Values from experiment

BiSeI (Pnma, film) by measurement -> ionisation energy 5.4 eV
InP (F-43m, (110) face) by measurement -> ionisation energy 5.85 eV
KCl (Fm-3m) by measurement -> ionisation energy 8.6 eV
ZnSnP2 (I-42d) by measurement -> ionisation energy 5.2 eV
SnCl2 (Pnma, film) by measurement -> ionisation energy 6.6 eV
SnI2 (C2/m, film) by measurement -> ionisation energy 5.64 eV
GeSe (Pnma, orthorhombic layered) by measurement -> ionisation energy 5.48 eV
SnS (Pnma, surface, (100) face, orthorhombic (GeS-type, Pnma)) by measurement -> ionisation energy 4.87 eV
Si (Fd-3m, (111) face) by measurement -> ionisation energy 5.25 eV
Cs2SnI6 (Fm-3m, powder, 300 K) by measurement -> ionisation energy 5.94 eV
Cs2AgBiBr6 (Fm-3m, film, cubic double perovskite (elpasolite)) by measurement -> ionisation energy 6.22 eV
In2O3 (Ia-3, film, bixbyite) by measurement -> ionisation energy 7.1 eV
Sn2S3 (Pnma) by measurement -> ionisation energy 4.66 eV